| Compound | Band gap (eV) |
|---|---|
| thorium dicarbide (ThC₂) | 0 |
| La₂C₂I₂ | 0 |
| C₂₂H₁₄ (P-1) | 1.78 |
| tungsten carbide (WC) | 0 |